The conduction band of Sn₄Se₃S lies 0.94 eV above its valence band.

The valence and conduction bands of thallium pentasulfide (Tl₂S₅) are separated by 1.5 eV.

Another example is beryllium sulphide, with a band gap of 5.5 eV.

Take the band gap of Bi₂Te₂S to be about 0.22 eV.